Band gap
- magnesium fluoride: 12.2 eV
- magnesium bromide (MgBr2): 8.2 eV
- calcium magnesium nitride: 3.2 eV
- magnesium silicon arsenide: 1.83 eV
- SrMg3SiN4: 3.9 eV
- trimagnesium diantimonide: 0.82 eV
- MgTi(NiSb)2: 0.22 eV
- Mg(ScSe2)2: 2.3 eV
- Mg2GeSe4: 2.02 eV
- copper magnesium tin sulfide: 1.6 eV